Band gap
- Na2SnO3: 4.2 eV
- SnSe0.67S0.3I0.03: 0.97 eV
- Cs2SnCl4.86Br1.14: 4.03 eV
- Li4SnS4: 3.54 eV
- FeSn: 0 eV
- NpSn3: 0 eV
- SnBi2S4: 0.54 eV
- CeRhSn2: 0 eV
- Sn2SbS1.5Se0.5I3: 1.55 eV
- Nb3Sn: 0 eV